Values from experiment

Li2ZnSi (P63/mmc) | lab-measured | unit cell a = 4.246 Å, c = 8.224 Å
YbSe (Fm-3m) | lab-measured | unit cell a = 5.66 Å, 22.67 Å³ per atom
CuH6N2Cl2 (Cmcm) | lab-measured | unit cell a = 7.688 Å, b = 10.645 Å, c = 5.736 Å, 10.67 Å³ per atom
Li0.902Mg0.049NbO3 (R3c, doped, ferroelectric R3c) | lab-measured | unit cell a = 5.151 Å, c = 13.869 Å